titanium trisulphide
Energy gap: 1.07 eV

zirconium titanate
Energy gap: 3.65 eV